For In2FeS4, the band gap is approximately 1.38 eV. Consider Eu3In2P4, which has a band gap of about 0.5 eV.